| Compound | Bandgap (eV) |
|---|---|
| MgTi2(PO5)2 | 3.37 |
| lead magnoniobate | 3.41 |
| Mg0.27Zn0.73O | 3.92 |
| LaMgNi4 | 0 |